| Compound | $E_g$ (eV) |
|---|---|
| GdMo6S8 | 0 |
| MoBe12 | 0 |
| MoN | 0 |
| Dy2Mo2O7 | 0.17 |
| SmMo6Se8 | 0 |
| LaFe0.5Mo0.5O3 | 2.03 |
| MoGe2 | 0 |
| Mo3P | 0 |
| Mo4Ru2Se8 | 1.3 |
| Be22Mo | 0 |